With a band gap of around 2.01 eV, Ag6PS5Cl is a semiconductor.

LaAg has a band gap of 0 eV. It is a metal.

The valence and conduction bands of Eu3Ag2Ge2Se8 are separated by around 2.0 eV.

It takes approximately 1.4 eV to lift an electron across the band gap of AgGa0.5In0.5Se2.